Laboratory data

compound & method & linear thermal expansion coefficient [10⁻⁶/K] \\
\hline
Hf2SC (P63/mmc, polycrystal, in the basal plane, 295 to 873 K) & experiment & 7.51 \\
SiC (P63mc, 6-layer polytype, along c, 300 K) & experiment & 2.255 \\
Ni3V2O8 (Cmce, powder, along b, 299 to 873 K) & experiment & 7.519 \\
BaRuO3 (P63/mmc, 6-layer polytype, powder, 323 to 873 K) & experiment & 13.7 \\